Al2CdSe4 is a semiconductor with a forbidden gap of 2.95 eV.

CeCd3P3 has a forbidden gap of 0.75 eV.

Hg0.8Cd0.2Te is a narrow-gap material with a forbidden gap of around 0.17 eV.

Take the forbidden gap of Li4CdGe2S7 to be about 3.6 eV.

Cadmium tellurite (CdTeO3) (E_g = 3.9 eV) is a wide-gap material.

Ba2Cd(BO2)6 has a 4.59 eV forbidden gap.